It takes 3.65 eV to lift an electron across the bandgap of Li2Nd2Ti3O10.

What is the bandgap of Ca0.98Mg0.02TiO3? It is 3.44 eV.

For CdTiO3, the bandgap is about 2.8 eV.

Eg(Sr2TiO3F2) = 3.36 eV.

OsTi is metallic, so its bandgap is 0 eV.

With a bandgap of 3.85 eV, CsLa2Ti2NbO10 is a wide-gap material.

How wide is the bandgap in Ti0.99Sn0.01O2? It's 3.32 eV.

For MgTiO3, the bandgap is 3.7 eV.

Pb2Ti4O9F2 (Eg = 3.0 eV) is a semiconductor.

The valence and conduction bands of La5Ti2AgS5O7 are separated by approximately 2.2 eV.